It takes around 1.8 eV to lift an electron across the bandgap of Tl₃VS₄. Ba₂ThS₆ exhibits a bandgap of about 2.46 eV. Another example is Cs₂TiAg₂S₄, with a bandgap of 2.44 eV. For Na₆Cd₇S₁₀, E_g = 2.62 eV. SnS1.7Se0.3 and LiBa₂InS₄ have bandgaps of 1.87 and 3.05 eV, respectively.